Forbidden gap
- LiBiO3: 1.63 eV
- Li3GaN2: 4.15 eV
- Li: 0 eV
- LiCu3TiSe4: 1.86 eV